Measured properties

RbPdAlF6 (Pnma) | lab-measured | unit cell a = 7.29 Å, b = 7.111 Å, c = 10.065 Å
C12H14BiBr5N2 (P21/c, 293 K) | lab-measured | unit cell 14.25 Å³ per atom
CaCrH2O5 (Pbca) | lab-measured | unit cell a = 8.014 Å, b = 8.147 Å, c = 12.761 Å, 11.57 Å³ per atom
TiCl3 (P63/mcm) | lab-measured | unit cell a = 6.27 Å, c = 5.82 Å, 24.77 Å³ per atom
CrMnGaC (P63/mmc, 4-layer polytype, film, 95 nm) | lab-measured | unit cell a = 2.911 Å, c = 12.549 Å
ThN (Fm-3m) | lab-measured | unit cell a = 5.15 Å, 17.07 Å³ per atom
VSeO4 (P21/c) | lab-measured | unit cell a = 4.017 Å, b = 9.788 Å, c = 8.001 Å
Ce3MnBi5 (P63/mcm, 193 K) | lab-measured | unit cell a = 9.623 Å, c = 6.442 Å, 28.70 Å³ per atom
BN (F-43m, powder, zincblende) | lab-measured | unit cell a = 3.616 Å
AsS (P21/c, 293 K) | lab-measured | unit cell 24.97 Å³ per atom
CrGa (R-3m) | lab-measured | unit cell a = 12.625 Å, c = 7.785 Å, 13.78 Å³ per atom
NiH8C2S2N4Cl2 (Cc, 100 K) | lab-measured | unit cell 13.37 Å³ per atom